What is the band gap of SrCl2? It is 7.5 eV.

The band gap of CuAlCl4 is 4.39 eV.

SnCl2 has a wider band gap (3.9 eV) than Bi12O15Cl6 (2.54 eV).

The conduction band of CsPb2Cl1.77Br3.23 lies about 3.91 eV above its valence band.

Cs2SnCl2.57Br3.43 (Eg = 3.51 eV) is a wide-gap material.

The accepted value for the band gap of BiSbYO4Cl is 2.35 eV.

Eg(Te3Cl2) = 1.52 eV.

C8H6Cl2N2's band gap is around 3.8 eV.

CuTe2Cl exhibits a band gap of 1.2 eV.